[measured] Co (Fm-3m, polycrystal): Fall in saturation magnetisation per gram, relative to pure Co, for each wt% of W dissolved in cobalt (empirical linear fit to measurements: sigma/sigma_Co = 1 - 1.71 x weight fraction of W; a positive number is a decrease): value = 1.71 % per wt% W